Table 2. Forbidden gap of some solids
Material	Eg (eV)
PbGa2GeS6	2.37
Ag2HgSnS4	1.38
LiLa3SnS7	2.4
Ge2SeS	1.28
SmMo6S8	0
K3Ta2AsS11	2.21